BeAl2O4 is characterized by a bandgap of 9.0 eV. HfAl3 is a metallic conductor, and has no bandgap. How wide is the bandgap in YbAlO3? It's 5.0 eV. AlGe2 has a bandgap of 0 eV. It is a metal. What is the bandgap of AlLa? It has none, as it is a metal. The conduction band of Al2Te3 lies 2.5 eV above its valence band. NiAl is a metallic conductor, and has no bandgap. How wide is the bandgap in SrSn0.8Al0.2O3? It's about 4.0 eV. For Au2Al, the bandgap is zero. What is the bandgap of Ti2AlN? It has none, as it is a metal.